Reported measurements

Q: What smallest direct gap has been measured for WSe2 (P63/mmc, reflectance of the A exciton (bound by about 60 meV), 0 K)?
A: 1.69 eV.